Values from experiment

| composition | Debye temperature [K], experimental |
|---|---|
| Fe0.587Ni0.413 (Fm-3m, elastic) | 383 |
| Ag (Fm-3m, calorimetric) | 226.6 |
| SrFe4As12 (Im-3, polycrystal, calorimetric) | 360 |
| AuBe (P213, B20 (FeSi type), calorimetric) | 295 |
| BaPd2As2 (I4/mmm, ThCr2Si2-type tetragonal, calorimetric) | 144 |
| Fe (Im-3m, elastic) | 472 |
| TaS2 (P63/mmc, calorimetric) | 250 |
| BiPt (P63/mmc, calorimetric) | 157.6 |
| Zr2Ni0.4Fe0.6 (I4/mcm, calorimetric) | 237 |
| Re7Hf3 (P63/mmc, hexagonal C14 Laves phase, calorimetric) | 287 |
| YSn3 (Pm-3m, calorimetric) | 210 |
| Sn0.921In0.079Te (Fm-3m, calorimetric) | 186.9 |